Band gap
- potassium hexafluorosilicate: 9.6 eV
- NdSF: 2.6 eV
- rubidium calcium fluoride (RbCaF3): 10.9 eV
- Sn3PO5F: 3.62 eV
- Ba2SnS3F2: 3.21 eV
- gadolinium sulfofluoride (GdSF): 2.53 eV
- LaSeF (P4/nmm): 2.2 eV
- CsBe2BO3F2: 8.23 eV
- Cd2NF: 2.48 eV
- lithium lutetium fluoride (LiLuF4): 11.0 eV